LaAlO3 (R-3c) | experimental | elastic constant C44 121 GPa